Ba₂ZrTiO₆ has a band gap of 3.3 eV. With a band gap of 1.65 eV, Zr0.8Ti0.2S3 is a semiconductor.